CeAl₃Ni₂ is a metal ($E_g$ = 0 eV).

Another example is LiAlSe₂, with a forbidden gap of 3.6 eV.

The forbidden gap of Al0.9In1.1Se3 is 2.3 eV.

MoAl₂ has no forbidden gap: it is a metal.

The accepted value for the forbidden gap of AgAlO₂ is about 2.95 eV.

Ta₄AlC₃ is a metallic conductor, and has no forbidden gap.

What is the forbidden gap of Nb₄AlC₃? It has none, as it is a metal.

For CeAl₂Ga₂, the forbidden gap is zero.

Mn₃AlN is metallic, so its forbidden gap is 0 eV.

Os₄Al₁₃ is a metal, with no forbidden gap.